The band gap of C22H18NPCuI is 2.3 eV.

The band gap of YCu2 is 0 eV, as it is metallic.